LaMnPO is a semiconductor with a bandgap of approximately 1.0 eV.

As0.72P0.28 is characterized by a bandgap of around 0.17 eV.